For MgEr₂S₄, the gap is 2.38 eV.

Take the gap of plutonium monosulfide to be around 0.24 eV.

Consider KSrPS₄, which has a gap of around 3.92 eV.

Y6Ge2.5S14's gap is 1.71 eV.

Li₂Mg₂Ge₂S₆ has a gap of 3.18 eV.

With a gap of around 2.8 eV, AGGS is a semiconductor.